| Compound | Eg (eV) |
|---|---|
| Ba2ZnTeO6 | 3.52 |
| BaBiTe3 | 0.26 |
| BaF2 | 10.59 |
| BaGa2GeS6 | 3.26 |
| BaHf0.54Zr0.46S3 | 1.94 |
| BaSF | 2.7 |
| BaO | 4.0 |
| BaTi4O9 | 3.7 |
| Ba3FeS4Cl | 1.65 |
| Ba2DySbO6 | 4.52 |